| Compound | Band gap (eV) |
|---|---|
| Na₂Ga₂GeS₆ | 3.29 |
| Cs₂NaYI₆ | 3.65 |
| Na₂Zn₂S₃ | 3.6 |
| Na₆Cd₇S₁₀ | 2.62 |
| NaIn0.9Fe0.1O2 | 2.8 |
| Bi0.5Na0.5TiO3 | 3.3 |